The band-gap energy is 0 eV for CeCrB4 and 1.3 eV for CeErS3.